Reported measurements

compound, source, unit cell
"TbFeAsO (P4/nmm, powder, 293 K)", measured, "a = 3.904 Å, c = 8.408 Å"
In3Ni2 (P-3m1), measured, "a = 4.39 Å, c = 5.2 Å, 17.36 Å³ per atom"
"Al65Pt23Au12 (Fm-3m, 295 K)", measured, a = 5.952 Å
RbCuF3 (I4/mcm), measured, "a = 6.023 Å, c = 7.912 Å"
"Nb3O7F (Cmmm, powder, orthorhombic Nb3O7F, Cmmm setting)", measured, "a = 20.679 Å, b = 3.834 Å, c = 3.926 Å"
"H4C3SN2O3 (P42/mbc, 301 K)", measured, "a = 10.863 Å, c = 9.195 Å, 10.43 Å³ per atom"
"C3H6O (P21/c, powder, 100 K)", measured, b = 4.224 Å
"FeH12C2N2Cl4 (Pccn, 130 K)", measured, "a = 7.181 Å, b = 7.181 Å, c = 19.083 Å, 11.71 Å³ per atom"
"WS2 (P63/mmc, monolayer, 2H monolayer)", measured, a = 3.156 Å
HfPt (Pm-3m), measured, "a = 3.23 Å, 16.85 Å³ per atom"
"NaAlSi3O8 (P-1, 13 K)", measured, 12.69 Å³ per atom
"V2Co2Se2O11 (P21/m, 292 K)", measured, 13.02 Å³ per atom
"YAlO3 (Pnma, powder)", measured, a = 5.32 Å
PbCl2 (Pnma), measured, c = 9.027 Å
"Cs2KNiF6 (Fm-3m, powder)", measured, a = 8.93 Å
"YbAl3Pd2 (P6/mmm, 300 K)", measured, "a = 9.296 Å, c = 4.202 Å, 17.47 Å³ per atom"
YRhIn5 (P4/mmm), measured, a = 4.601 Å
"C6H5ON2Cl (P21/c, 293 K)", measured, 11.26 Å³ per atom
K2WO4 (C2/m), measured, "a = 12.39 Å, b = 6.105 Å, c = 7.56 Å"
"C5H6ON2S (P21/c, 100 K)", measured, 10.01 Å³ per atom
Fe0.05Co0.02Ni0.93As1.01Sb0.01S0.98 (Pca21), measured, "a = 5.685 Å, b = 5.685 Å, c = 5.685 Å"
"Fe2Cu2Ge4O13 (P21/m, 90 K)", measured, 11.82 Å³ per atom
BaSbPt (P-6m2), measured, "a = 4.535 Å, c = 4.884 Å"
ZrMn6Ge4.8Ga1.2 (P6/mmm), measured, "a = 5.15 Å, c = 8.171 Å"
"Au2Pb0.951 (Fd-3m, 295 K)", measured, a = 7.914 Å
TmBi2BrO4 (P4/mmm), measured, "a = 3.853 Å, c = 9.137 Å, 16.95 Å³ per atom"
"C9H9NO2 (P-1, 150 K)", measured, 9.22 Å³ per atom
HfGaRh (P-62m), measured, "a = 7.242 Å, c = 3.28 Å"
"CaMgSi (Pnma, 100 K)", measured, "a = 7.441 Å, b = 4.41 Å, c = 8.292 Å, 22.68 Å³ per atom"
NdSF (P4/nmm), measured, "a = 3.939 Å, c = 6.916 Å, 17.88 Å³ per atom"
LiNd2Si2 (P4/mbm), measured, "a = 7.37 Å, c = 4.242 Å"
"Cd2Se2C3H10N2 (Cmc21, powder)", measured, "a = 20.666 Å, b = 6.89 Å, c = 6.751 Å"